Experimental results

[experimental] Bi (R-3m): Pressure at which Bi turns bcc (Bi-V) on static compression of a foil in argon; the transition is from the intermediate host-guest phase Bi-III, not directly from R-3m: value = 7.74 GPa
[experimental] Fe(SbS2)2 (Pnma): Axial modulus K0 for shortening of the 14.17 A axis, the softest (b in Pnam, c in standard Pnma), under hydrostatic pressure, 0 to 8.05 GPa; volume-like Birch-Murnaghan convention, so linear compressibility is 1/(3 K0); K' = 6.32: value = 22.1 GPa
[experimental] WN (P-6m2, powder): Resistance of the cell volume to hydrostatic pressure, as the zero-pressure bulk modulus K0 = -V dP/dV from volume compression of WC-type WN (positive: the volume shrinks as pressure rises; uncertainty 1 GPa): value = 342 GPa
[experimental] Zr (P63/mmc, polycrystal): Linear modulus -a dP/da of the a axis of hcp Zr under hydrostatic pressure, at zero pressure, from a Birch-Murnaghan fit (uncertainty 9.26 GPa; positive = a shrinks under pressure): value = 265.51 GPa
[experimental] Y (Im-3m, powder, 300 K): Pressure at which yttrium begins to change from the distorted-fcc phase (hR24) to the Fddd phase (oF16) on compression at 300 K; the change is complete by 117 GPa: value = 106 GPa
[experimental] HgS (P3121, powder, cinnabar): cinnabar to NaCl-type transition: value = 21 GPa
[experimental] CaO (Fm-3m, powder, 295 K): Pressure of the transition between rocksalt (B1) and CsCl-type (B2, Pm-3m) CaO at 295 K; it falls on heating, to 53.1 GPa at 685 K: value = 58.8 GPa
[experimental] VSe2 (P-3m1, powder, 295 K): Approximate pressure of an isostructural anomaly in the c/a ratio, V-Se bond length and Se-V-Se angle of 1T-VSe2 on compression at room temperature: value = 4 GPa